InMo3Se3 is a metal ($E_g$ = 0 eV). InAs0.81P0.19 is a semiconductor. Its band gap is 0.56 eV.